FeAgO₂'s band gap is 1.82 eV.

The conduction band of Ag₃SI (β) lies approximately 1.11 eV above its valence band.

AgInSe₂ is characterized by a band gap of around 1.23 eV.

Another example is AgAlSe₂, with a band gap of 2.55 eV.